Reported measurements

Measurements on PbGa6Te10 (P3221, ceramic, alpha, trigonal filled beta-Mn type, 298 K) yield a Young's modulus of 37 GPa.